BiPO4 (P21/c, powder, diffuse reflectance) | measured | band gap 3.87 eV
C22H14 (P-1, film, 10 nm, transport gap from low-energy inverse photoemission onset and published UPS onset) | measured | band gap 2.6 eV
Sr2CaWO6 (P21/c, powder, diffuse reflectance) | measured | band gap 3.6 eV
Sb1.985Ni0.015S3 (Pnma, film, UV-Vis absorption) | measured | band gap 1.96 eV
GaSe (P-6m2, layered bulk, photoluminescence) | measured | band gap 2.1 eV
CeO2 (Fm-3m, fluorite, diffuse reflectance) | measured | band gap 3.23 eV
Ga2O3 (C2/m, film, optical transmission) | measured | band gap 4.39 eV
Nb2SiTe4 (P21/c, monoclinic layered, scanning tunnelling spectroscopy, 77 K) | measured | band gap 0.39 eV
WSe2 (P63/mmc, monolayer, 1H monolayer, scanning tunnelling spectroscopy, 4 K) | measured | band gap 1.94 eV
In2S3 (I41/amd, beta, tetragonal, optical absorption) | measured | band gap 2.0 eV
CeSF (P4/nmm, optical absorption edge) | measured | band gap 2.08 eV
Si4P4Ru (P1, powder, diffuse reflectance) | measured | band gap 1.9 eV
Eu(InAs)2 (P63/mmc, infrared interband onset (inverted gap)) | measured | band gap 0.1 eV
Cd0.989Ag0.011Te (F-43m, film, optical absorption) | measured | band gap 1.52 eV
SnS2 (P-3m1, nanostructure, CdI2-type hexagonal, UV-vis-NIR absorption) | measured | band gap 2.23 eV
TiO2 (I41/amd, nanostructure, anatase (trace brookite), UV-vis diffuse reflectance) | measured | band gap 3.16 eV
EuV2BiO8 (I41/amd, diffuse reflectance) | measured | band gap 2.64 eV
AgAlO2 (Pna21, powder) | measured | band gap 2.95 eV
Ba4Hf1.056Zr2.944S12 (Pnma, diffuse reflectance) | measured | band gap 1.88 eV
CdAg2(PS3)2 (C2/c, diffuse reflectance, 298 K) | measured | band gap 2.49 eV
Cd2GaAgS4 (Pmn21, optical absorption edge (at 250 cm-1 absorption coefficient), 297 K) | measured | band gap 2.28 eV
Ga4Ge(PbS3)4 (P-421c, optical spectrum) | measured | band gap 2.35 eV
Ca3Ti2O7 (Cmc21, optical absorption, 300 K) | measured | band gap 3.94 eV
SiC (P63mc, 6-layer polytype, optical) | measured | band gap 3.02 eV